| Compound | Bandgap (eV) |
|---|---|
| KMnCuTe2 | 0.95 |
| K10Zn4Ge4S17 | 3.34 |
| K2HC3N3O3 | 4.94 |
| K2Sn2S5 | 2.36 |